{"formula": "Sr2YbNbO6 (P21/c, powder, 295 K)", "source": "experimental", "unit cell": "a = 5.79 Å, b = 5.817 Å"}
{"formula": "LaPtGe (I41md, powder)", "source": "experimental", "unit cell": "a = 4.266 Å, c = 14.955 Å"}
{"formula": "H8C5O (C2/c, 200 K)", "source": "experimental", "unit cell": "8.66 Å³ per atom"}
{"formula": "YB4H20N (P21/c, 233 K)", "source": "experimental", "unit cell": "9.84 Å³ per atom"}
{"formula": "FeSb2 (Pnnm, marcasite)", "source": "experimental", "unit cell": "a = 5.82 Å, b = 6.52 Å, c = 3.19 Å"}
{"formula": "C8H7ClFNO (Cc, 293 K)", "source": "experimental", "unit cell": "11.09 Å³ per atom"}
{"formula": "Y0.5Eu0.5Pd3S4 (Pm-3n, cubic NaPt3O4 type, 300 K)", "source": "experimental", "unit cell": "a = 6.665 Å"}
{"formula": "Mg0.82Fe0.165Ca0.03Na0.02Si0.99Al0.005O3 (R-3)", "source": "experimental", "unit cell": "a = 4.736 Å, c = 13.561 Å"}